C4H4N6O5 has a band gap of around 2.45 eV.

K2HC3N3O3 is a wide-gap material whose band gap is 4.94 eV.